The band-gap energy is 2.04 eV for K₂TiCu₂S₄, 3.64 eV for Li₂La₂Ti₃O₁₀, 3.21 eV for Ti0.995V0.005O2, 1.02 eV for Cs₂TiI₆, 2.97 eV for TiOF₂, 3.7 eV for BaTi₄O₉, 0.78 eV for SnZr0.58Ti0.42Se3, 1.0 eV for YTiO₃, 3.5 eV for Na₂Ti₆O₁₃ and 1.65 eV for Zr0.8Ti0.2S3.